LaFS0.25Se0.75 possesses a band gap of 2.28 eV. For Ga0.2In1.8Se3, the band gap is 1.98 eV.